Band gap
- Ba0.6Sr0.4TiO3: 3.1 eV
- V5O9: 0.2 eV
- C30H38N2O2S2: 2.52 eV
- KBiO3: 2.04 eV
- BaSrZnWO6: 3.5 eV
- NaV2O5: 0.9 eV